Reported measurements

compound, source, hole mobility [cm²/(V s)]
"Ge0.955Cr0.045Te (R3m, 3e+20 carriers per cm³, Hall, 295 K)", measured, 16
"Pb0.4Sn0.6Se0.4Te0.6 (Fm-3m, 1.2e+20 carriers per cm³, Hall, 295 K)", measured, 104.7
"CoP3 (Im-3, polycrystal, 97.5% dense, 2.7e+19 carriers per cm³, Hall, 295 K)", measured, 493
"Cu2CoSnS4 (I-42m, polycrystal, 97% dense, 1.7e+18 carriers per cm³, Hall, 298 K)", measured, 1.1
"BaSi2 (Pnma, film, 500 nm, 2e+17 carriers per cm³, Hall, 295 K)", measured, 112
"RuPdSb6 (Im-3, 1e+20 carriers per cm³, Hall, 295 K)", measured, 40
"RhSb3 (Im-3, 2.5e+18 carriers per cm³, Hall, 295 K)", measured, 8000
"Mg2Sn (Fm-3m, 295 K)", measured, 300
"Te (P3221, Hall, 295 K)", measured, 790
"Ba1.6K0.4NbBiO6 (R-3, Hall, 295 K)", measured, 14.1
"CuBiTeO (P4/nmm, polycrystal, 8.4e+19 carriers per cm³, Hall, 295 K)", measured, 28.2
"ZnSnSb2 (I-42d, polycrystal, 85% dense, 2.2e+20 carriers per cm³, Hall, 319 K)", measured, 29.8
"SnSe (Pnma, polycrystal, 6.2e+17 carriers per cm³, Hall, 295 K)", measured, 31.53
"Ba0.92K0.08Cd2As2 (P-3m1, 1.6e+20 carriers per cm³, Hall, 295 K)", measured, 46
"Bi0.3Sb1.7Te3 (R-3m, 3.4e+19 carriers per cm³, Hall, 295 K)", measured, 245.8
"GeSe (Pnma, 295 K)", measured, 70
"SnBi3SbTe7 (P-3m1, 97% dense, 9.9e+19 carriers per cm³, Hall, 295 K)", measured, 29
"Ba1.6K0.4TaBiO6 (R-3, Hall, 295 K)", measured, 21
"ZnGeAs2 (I-42d, film, 9e+18 carriers per cm³, Hall, 295 K)", measured, 56
"Mg3Bi2 (P-3m1, 1.9e+20 carriers per cm³, in the basal plane, Hall, 295 K)", measured, 54.2
"CdCr2Se4 (Fd-3m, polycrystal, 99.9% dense, Hall, 295 K)", measured, 7
"Cr1.96Se3 (R-3, 1e+20 carriers per cm³, Hall, 295 K)", measured, 36.9
"CuBiTeO (P4/nmm, polycrystal, 6.9e+19 carriers per cm³, Hall, 295 K)", measured, 13
"Cu0.68Ag0.3InTe2 (I-42d, 7.5e+18 carriers per cm³, Hall, 295 K)", measured, 41